Reported measurements

composition, source, unit cell
"Ca0.9656Mn0.005Nd0.0196Mo0.9706W0.0294O4 (I41/a, doped, scheelite-type tetragonal, 293 K)", experimental, "a = 5.232 Å, c = 11.442 Å"
"SrH12C4O10 (P-1, 298 K)", experimental, 9.45 Å³ per atom
"MgB2 (P6/mmm, powder, AlB2-type hexagonal)", experimental, "a = 3.086 Å, c = 3.523 Å"
FeCo2Si (Fm-3m), experimental, a = 5.636 Å
SiNi3 (Pm-3m), experimental, a = 3.504 Å
NaSbS2 (C2/c), experimental, "a = 8.23 Å, b = 8.25 Å, c = 6.84 Å"
Sb3Pd8 (R-3c), experimental, "a = 7.615 Å, c = 43.032 Å, 16.37 Å³ per atom"
"Mo0.58W0.42Te2 (Pmn21, 300 K)", experimental, c = 13.922 Å
Rb3SbSe3 (P213), experimental, "a = 10.152 Å, 37.37 Å³ per atom"
EuAuSb (P63/mmc), experimental, "a = 4.669 Å, c = 8.486 Å"
"Mn2FeMoO6 (R3, 295 K)", experimental, "a = 5.25 Å, c = 13.835 Å"
YbAg1.053Mg0.947 (Pnma), experimental, "a = 7.537 Å, b = 4.465 Å, c = 8.872 Å"
C14H9ON2 (P-1), experimental, 11.07 Å³ per atom
Cd0.98Al0.02Cr2Se3.95 (Fd-3m), experimental, a = 10.744 Å
"Rb2.81Ag1.19Mo2O8 (P-3m1, 295 K)", experimental, "a = 6.154 Å, c = 7.927 Å"
"Bi2Mo3O12 (P21/c, 296 K)", experimental, 14.13 Å³ per atom
"YbCo2 (Fd-3m, polycrystal)", experimental, a = 7.114 Å
"H9C5N3Cl2 (P21/c, 296 K)", experimental, 10.50 Å³ per atom
"Ce2Fe4Sb5 (I4/mmm, 298 K)", experimental, "a = 4.309 Å, c = 26.001 Å"
"CrTe2 (P-3m1, film, 7 layers)", experimental, a = 3.81 Å
"Sr2LiBeB3O8 (P21/c, 293 K)", experimental, 11.46 Å³ per atom
"H12C4N5Cl (P21/c, 100 K)", experimental, 9.02 Å³ per atom
Ho3Ge4Pd4 (Immm), experimental, "a = 4.119 Å, b = 6.966 Å, c = 13.782 Å, 17.97 Å³ per atom"
Ba2InTaO6 (Fm-3m), experimental, a = 8.281 Å